- KAgF4 (I4/mcm, powder): unit cell (measured) a = 5.9 Å
- VTe2 (P-3m1, film, 1 layer): unit cell (measured) a = 3.6 Å
- LiZnP3O9 (P212121, 296 K): unit cell (measured) a = 8.33 Å, b = 8.52 Å, c = 8.63 Å, 10.9 Å³ per atom
- Sr3F3BiS3 (C2/m, 293 K): unit cell (measured) a = 7.19 Å, b = 12.47 Å, c = 10.64 Å
- Ca2La0.99Eu0.01SbO6 (P21/c): unit cell (measured) a = 5.68 Å, b = 5.88 Å
- Co (Im-3m, film): unit cell (measured) a = 2.83 Å
- K2ZrF6 (Cmcm): unit cell (measured) a = 6.58 Å, b = 11.4 Å, c = 6.94 Å, 14.5 Å³ per atom
- Yb2Ge2O7 (Fd-3m, cubic pyrochlore, 300 K): unit cell (measured) a = 9.83 Å
- NaTiSi2O6 (P-1, 180 K): unit cell (measured) 10.9 Å³ per atom
- Rh0.95Pb2 (I4/mcm, 295 K): unit cell (measured) a = 6.71 Å, c = 5.86 Å
- SmPt2Cd20 (Fd-3m, cubic CeCr2Al20-type, 300 K): unit cell (measured) a = 15.62 Å
- UAg2W2O10 (P21/c): unit cell (measured) 13.5 Å³ per atom
- YbPS4 (I41/acd): unit cell (measured) a = 10.66 Å, c = 18.99 Å, 22.5 Å³ per atom
- Zn10SnB8Rh18 (P4/mbm): unit cell (measured) a = 17.74 Å, c = 2.87 Å, 12.2 Å³ per atom
- SrIF (P4/nmm): unit cell (measured) c = 8.83 Å
- Ba8Cu5.23Si6.43Ge33.68Sn0.48 (Pm-3n, type-I clathrate): unit cell (measured) a = 10.66 Å